CuSbS2 has a 1.5 eV band gap. The band gap of Cu2S (chalcocite) (1.2 eV) is narrower than that of Ba3In2Cu2Se2O5 (1.32 eV). Ba3ScInO5Cu2S2 is a semiconductor whose band gap is 2.41 eV. E_g(CuBiSeCl2) = 1.33 eV. The band gap of SnCu5 is 0 eV, as it is metallic. Consider CuGa0.95In0.05Se2, which has a band gap of about 1.65 eV. The band gap of CuZr2 is 0 eV, as it is metallic. Cu3PSe4 is known to have a band gap of 1.35 eV. NaZrCuSe3 has a 1.0 eV band gap.